Table 3. Band gap of some solids
Material	E_g (eV)
Li₂IrSi₃	0
Cd₄SiSe₆	1.95
beryllium aluminum silicate (Be₃Al₂Si₆O₁₈)	8.9
Ir₃Si₅Y₂	0
Ag₂In₂SiSe₆	1.68
osmium disilicide (OsSi₂)	1.4
RuSi0.5Ge0.5	0.2
cerium disilicide (CeSi₂)	0
triboron silicide	2.0
CePd₂Si₂	0